Gap
- Ag2ZnGeS4: 2.5 eV
- Eu(ZnAs)2: 1.12 eV
- Zn0.07Cd0.93S: 2.5 eV
- Li2ZnSnS4: 2.87 eV
- ZnS: 3.67 eV
- ZnCN2: 4.32 eV